Values from experiment

By experiment, one obtains for BaZrSi3O9 (P-6c2, at 589 nm, along c) a refractive index of 1.685.
Measurements on TiO2 (P42/mnm, at 1014 nm, in the basal plane, 293 K) yield a refractive index of 2.484.
By experiment, one obtains for SiO2 (P41212, at 589 nm, in the basal plane) a refractive index of 1.487.
By experiment, one obtains for BaCO3 (Pnma, at 589 nm, least principal value) a refractive index of 1.529.
By experiment, one obtains for NaIn(SiO3)2 (C2/c, at 589 nm) a refractive index of 1.693.
Measurements on CaCO3 (R-3c, at 643 nm, along c, 291 K) yield a refractive index of 1.4849.
By experiment, one obtains for MgWO4 (P2/c, at 1064 nm, greatest principal value) a refractive index of 2.167.
By experiment, one obtains for Fe2.9Mg0.1P2H8O12 (P21/c, at 589 nm, least principal value) a refractive index of 1.65.
By experiment, one obtains for Na2SO4 (Fddd, powder, at 589 nm, least principal value) a refractive index of 1.47.
By experiment, one obtains for Na2MgS2O12H8 (P21/c, powder, at 589 nm, middle principal value) a refractive index of 1.488.
By experiment, one obtains for NaP(HO)6 (P212121, at 589 nm, greatest principal value) a refractive index of 1.4818.
By experiment, one obtains for AlSb (F-43m, at 2000 nm) a refractive index of 3.3.
By experiment, one obtains for CaH4SO6 (C2/c, at 589 nm, middle principal value) a refractive index of 1.523.
Measurements on Mg2SiO4 (Pnma, at 589 nm, middle principal value) yield a refractive index of 1.65.
By experiment, one obtains for N4H4 (Pmna, powder, at 589 nm, middle principal value) a refractive index of 1.606.
Measurements on V0.994Fe0.006H2O3 (C2/c, at 589 nm, least principal value) yield a refractive index of 1.81.
By experiment, one obtains for CdSe (P63mc, at 1000 nm, along c) a refractive index of 2.5696.
By experiment, one obtains for CaCl2 (Pnnm, at 589.3 nm, greatest principal value) a refractive index of 1.613.
By experiment, one obtains for InSb (F-43m) a refractive index of 4.
Measurements on BaSiO3 (P212121, powder, at 656 nm, middle principal value) yield a refractive index of 1.67.
By experiment, one obtains for Tl2SnCl6 (Fm-3m, powder, at 589 nm) a refractive index of 1.886.
Measurements on MgSO11H14 (P212121, powder, at 589 nm, middle principal value) yield a refractive index of 1.453.
Measurements on Ca1.00Mg0.01As1.96P0.03S0.01H3.98O8 (P-1, at 589 nm) yield a refractive index of 1.658.
Measurements on Al2O3 (R-3c, in the basal plane) yield a refractive index of 1.75.
Measurements on Hg2Cl2 (I4/mmm, at 589 nm, in the basal plane) yield a refractive index of 1.9732.
Measurements on Sc2O3 (Ia-3, polycrystal, at 1060 nm) yield a refractive index of 1.96.
By experiment, one obtains for Al0.507Ga0.493N (P63mc, at 632.8 nm, wurtzite (hexagonal), in the basal plane) a refractive index of 2.222.
By experiment, one obtains for NaOCN (R3m, powder, at 589 nm, in the basal plane) a refractive index of 1.39.
Measurements on CdGeP2 (I-42d, at 2100 nm, along c) yield a refractive index of 3.2282.
Measurements on Tb1.97Zr0.03O3.015 (Ia-3, at 1000 nm) yield a refractive index of 1.94.
Measurements on CaSO4 (Cmcm, powder, at 589 nm, middle principal value) yield a refractive index of 1.575.
By experiment, one obtains for CH4N2O (P-421m, at 589 nm, along c) a refractive index of 1.603.